Band gap
- Nb2SnC: 0 eV
- Sn (white): 0 eV
- Ag8SnSe6: 0.82 eV
- RbSn2Br5: 3.08 eV
- KBa2SnS4Cl: 2.3 eV
- Ca3Ir4Sn13: 0 eV
- K2Sn2S8: 2.16 eV
- Sr2SnS3F2: 3.06 eV
- Pb0.8Sn0.2Te: 0.2 eV
- SnTa3: 0 eV